Dicobalt germanide (Co2Ge) has no band gap: it is a metal. For Ho(FeGe)2, the band gap is zero. With a band gap of around 4.16 eV, LiGe2N3 is a wide-gap material. How wide is the band gap in Cs2MgGe3Se8? It's around 2.04 eV.